$E_g$(NH4Be2BO3F2) = 8.12 eV.

What is the bandgap of U3F12(H2O)? It is approximately 3.8 eV.

Cu6Si6O24H12's bandgap is approximately 3.8 eV.

It takes around 2.02 eV to lift an electron across the bandgap of C18H42Bi2I9N3.

RbH has a bandgap of 4.91 eV.

$E_g$(Si6O3H6) = 2.6 eV.